Na3BiO4 exhibits a band gap of 2.61 eV. Bi2Ti2O7 has a wider band gap (3.0 eV) than Cs3Sb0.96Bi1.04Cl9 (2.83 eV). Sr2F2Bi0.667S2 is a semiconductor whose band gap is approximately 1.85 eV. The valence and conduction bands of BiSnSbO6 are separated by 2.83 eV. Na0.5Bi2.5Nb2O9 has a 3.46 eV band gap. The valence and conduction bands of CuBiSeCl2 are separated by around 1.33 eV. CrBe12 is a metal, with no band gap. BeAu is a metallic conductor, and has no band gap. LaBe13 has no band gap: it is a metal.